| Material | Bandgap (eV) |
|---|---|
| Cs₂NaYI₆ | 3.65 |
| YIr₂Si₂ | 0 |
| CoGeY | 0 |
| GePdYb | 0 |
| YbCdSn | 0 |
| YbIn₅Co | 0 |